Lithium selenoindate (LiInSe2) has a band gap of approximately 2.86 eV.

Zn2In2O5 is a semiconductor with a band gap of around 2.9 eV.

In0.14Ga0.86Sb is a semiconductor with a band gap of around 0.55 eV.

Silver indium ditelluride is a semiconductor with a band gap of around 0.96 eV.